The conduction band of Ti0.9375V0.0625O2 lies 2.91 eV above its valence band.

Take the band gap of zirconium pyrovanadate (ZrV2O7) to be 2.05 eV.

SrNb2V2O11 is characterized by a band gap of about 2.01 eV.

V5Ge3 is a metal ($E_g$ = 0 eV).